Some typical values of the band gap are 0 eV for LaMo6S8, 0 eV for MgMo6S8, 1.54 eV for Li2CuMo2O8, 0 eV for TmMo6Se8, 0 eV for AgMo6S8 and 1.2 eV for FeZnMo3O8.